Table 3. Band gap of some solids
Material	Eg (eV)
Cu0.55Ag0.4InTe2	0.89
Ba5In4Te4S7	2.13
Tl2Hg3Te4	0.9
BaCuTeF	2.3
SnTe	0.18
KAl0.33Te1.67O6	2.05
HfS1.81Te0.19	0.88
Hg3In2Te6	0.72
SnSe0.8Te0.2	0.6
Pr2TeO2	2.6